Bismuth telluride chloride exhibits a band gap of around 0.7 eV.

Another example is Cs3Sb0.48Bi1.52Cl9, with a band gap of 2.88 eV.

Sb0.4Bi0.6SeI has a 1.34 eV band gap.

BaBiClO2 is a wide-gap material with a band gap of 3.71 eV.

What is the band gap of Bi2CrO6? It is 2.05 eV.

Bismuth monobromide (BiBr) exhibits a band gap of 0.22 eV.

Bismuth iridate (Bi2Ir2O7) is a metal (E_g = 0 eV).

Rh3Bi14 is a metal, with no band gap.

The band gap is 2.11 eV in Cs3(Sb0.43Bi0.57)2Br9, against 1.5 eV in BiAgOS.